| composition | unit cell, lab-measured |
|---|---|
| EuMnBi2 (I4/mmm, powder, tetragonal layered, 300 K) | a = 4.542 Å |
| Ag3AsS3 (C2/c) | 21.53 Å³ per atom |
| LaCuO3 (R-3c) | a = 5.499 Å, c = 13.217 Å, 11.54 Å³ per atom |
| BiFe0.5Sc0.5O3 (Pnma, antipolar orthorhombic perovskite, 300 K) | a = 5.695 Å, b = 15.913 Å, c = 11.451 Å |
| CaTaAlO5 (P21/c, 170 K) | 12.47 Å³ per atom |
| ScAgSn (P-62m) | a = 7.082 Å, c = 4.339 Å |
| Sm4CdPd (F-43m, powder) | a = 13.975 Å |
| CePdGa3 (Cmcm) | a = 6.359 Å, b = 10.275 Å, c = 5.92 Å |
| C16H12Cl2HgN4O2 (P-1, 85 K) | 11.27 Å³ per atom |
| V3Ir (Pm-3n) | a = 4.788 Å |
| Zn2SiH2O5 (Imm2) | a = 8.367 Å, b = 10.73 Å, c = 5.115 Å, 11.48 Å³ per atom |
| BaSn5 (P6/mmm, hexagonal, 300 K) | a = 5.37 Å, c = 7.097 Å |